Values from experiment

formula	value (experimental) [J/g]
Pu (P21/m): Enthalpy change from monoclinic (P21/m) alpha-Pu to fcc delta-Pu in pure plutonium, which passes through the beta and gamma phases on heating; positive means fcc lies higher in enthalpy	19.7
BaTiO3 (P4mm, polycrystal): Enthalpy absorbed on heating through the ferroelectric tetragonal to paraelectric cubic transition (peak at 384.3 K) with 25% of Ba replaced by Ca	0.26